For CrSb2, the band gap is 0.16 eV. With a band gap of about 0.81 eV, GaAs0.5Sb0.5 is a semiconductor. RhAsSb ($E_g$ = 0.4 eV) is a narrow-gap material. NaSbTe2 is a narrow-gap material whose band gap is 0.47 eV. How wide is the band gap in Pb5Sb4S11? It's approximately 1.32 eV. How wide is the band gap in EuZn2Sb2? It's 0.45 eV.